| Compound | Forbidden gap (eV) |
|---|---|
| CuBiSeCl2 | 1.33 |
| C5H6ClN3O2 | 2.87 |